Measured properties

[experimental] In2Se3 (R3m, powder, 295 K): Linear hydrostatic pressure coefficient dω/dP (positive = stiffens) of the A1 Raman mode at 192.8 cm-1 in R3m α-In2Se3, up to about 0.9 GPa at room temperature: value = 1.33 cm-1/GPa
[experimental] ZnCr2Se4 (Fd-3m, cubic normal spinel, 300 K): T1u infrared mode (2), second-highest TO mode: value = 3.28 cm-1/GPa